| Material | Band-gap energy (eV) |
|---|---|
| V5O9 | 0.2 |
| holmium orthochromite | 3.29 |
| Li2MnO3 | 2.17 |
| strontium yttrium oxide (SrY2O4) | 6.1 |